compound	transition pressure (measured) [GPa]
FeAl2O4 (Fd-3m, roughly, to a tetragonal phase, at room temperature, by x-ray diffraction, on a powder)	18
SnSe (Pnma, to the Cmcm structure of TlI type, at room temperature, by synchrotron x-ray diffraction, on a powder)	10.5
SnSe2 (P-3m1, roughly, to a √3 × √3 × 1 superlattice, at room temperature, by x-ray diffraction, on a single crystal)	17
Ba3NbFe3Si2O14 (P321, roughly, to a polar P3 structure, at room temperature, by x-ray diffraction, on a powder)	3.5
GdMnO3 (Pnma, roughly, to a metrically cubic structure, at room temperature, by x-ray diffraction and Raman spectroscopy, on a powder)	50
CeO2 (Fm-3m, to an orthorhombic structure, by x-ray diffraction under pressure, on a single crystal)	30
LaS (Fm-3m, roughly, to the CsCl type, by x-ray diffraction, on a powder)	27
ZnF2 (P42/mnm, to the CaCl₂ type, at room temperature, by Raman scattering)	4.5
Cs3Sb2Br9 (P-3m1, roughly, to a monoclinic P2₁/n structure, by x-ray diffraction, on a powder)	8
LaVO4 (P21/c)	12
CuWO4 (P-1, to the monoclinic wolframite type (P2/c), by x-ray diffraction, on a powder)	10
Fe (Im-3m, roughly, to the hcp structure, at room temperature, from a drop in thermal conductivity, on a single crystal and a powder)	13
PbMoO4 (I41/a, to the monoclinic M-fergusonite structure, at room temperature, by x-ray diffraction, on a powder)	10.7
LaTe (Fm-3m, roughly, to the CsCl type)	7
ScF3 (Pm-3m, to a rhombohedral phase with tilted octahedra, at room temperature)	0.7